Laboratory data

CeAlPd (P-62m, powder, 300 K) | experimental | unit cell a = 7.217 Å, c = 4.231 Å
SrCuO2 (Cmcm, orthorhombic zigzag-chain, Cmcm setting) | experimental | unit cell a = 3.577 Å, b = 16.342 Å, c = 3.918 Å
CdO (Fm-3m, film) | experimental | unit cell a = 4.703 Å
Cu2GeS1.2Se1.8 (Imm2) | experimental | unit cell a = 3.883 Å, b = 11.626 Å
BiSeClO3 (P212121, 295 K) | experimental | unit cell a = 6.353 Å, b = 7.978 Å, c = 8.651 Å
Cs2MoS3O (Pnma) | experimental | unit cell a = 9.771 Å, b = 7.242 Å, c = 12.223 Å, 30.89 Å³ per atom
Zn0.416Cd0.584WO4 (P2/c, 295 K) | experimental | unit cell a = 4.879 Å, b = 5.785 Å, c = 4.995 Å
Na14Al4O13 (P21/c) | experimental | unit cell 13.51 Å³ per atom
GdPb3 (Pm-3m) | experimental | unit cell a = 4.828 Å, 28.13 Å³ per atom
YTaN2O (Pnma) | experimental | unit cell a = 5.668 Å, b = 7.872 Å, c = 5.536 Å
H8C6NClO (P21/c, 173 K) | experimental | unit cell 9.97 Å³ per atom
GaMo4Se8 (F-43m, 65 K) | experimental | unit cell a = 10.165 Å, 20.20 Å³ per atom
Tl4V2O7 (P-3m1, 293 K) | experimental | unit cell a = 5.939 Å, c = 7.732 Å, 18.17 Å³ per atom
C2H5O2N (P212121) | experimental | unit cell a = 5.593 Å, b = 9.827 Å, c = 11.808 Å, 8.11 Å³ per atom
Ni2MnIn (Fm-3m, powder, cubic L2_1 austenite, 300 K) | experimental | unit cell a = 6.069 Å
Sc1.5Fe0.5TiO5 (Cmcm) | experimental | unit cell a = 3.81 Å, b = 10.07 Å, c = 10.23 Å